Experimental results

[measured] GaAs (F-43m, polycrystal, 295 K): highest zone-centre phonon = 269.1 cm⁻¹
[measured] NbP (I41md, non-centrosymmetric body-centred tetragonal (NbAs type), 300 K): highest zone-centre phonon = 389.2 cm⁻¹
[measured] Ag2SeO3 (P21/c, powder): highest zone-centre phonon = 757 cm⁻¹
[measured] Er2Sn2O7 (Fd-3m): highest zone-centre phonon = 751 cm⁻¹
[measured] AgGaO2 (R-3m, 3-layer polytype, powder): highest zone-centre phonon = 674 cm⁻¹
[measured] Cu2OSeO3 (P213, cubic P2_13, 20 K): highest zone-centre phonon = 831 cm⁻¹
[measured] C6H6 (Pbca, film, 130 K): highest zone-centre phonon = 3068 cm⁻¹
[measured] Cs2KMn(CN)6 (P21/c, powder): highest zone-centre phonon = 2116 cm⁻¹
[measured] Al5C3N (P63/mmc): highest zone-centre phonon = 868 cm⁻¹
[measured] CdCO3 (R-3c, powder): highest zone-centre phonon = 1393 cm⁻¹
[measured] Mn4Ta2O9 (P-3c1, polycrystal, 295 K): highest zone-centre phonon = 789 cm⁻¹
[measured] MgTi2O5 (Cmcm, at room temperature, by Raman spectroscopy, on a powder): highest zone-centre phonon = 784 cm⁻¹
[measured] YVO4 (I41/a): highest zone-centre phonon = 829.4 cm⁻¹
[measured] Mg2.74Fe0.15Al0.16Si1.94H3.95O9 (P31m): highest zone-centre phonon = 3705 cm⁻¹
[measured] AlV4S8 (F-43m, 295 K): highest zone-centre phonon = 443 cm⁻¹
[measured] MoSSe (P3m1, film, 1 layer, 10 K): highest zone-centre phonon = 442 cm⁻¹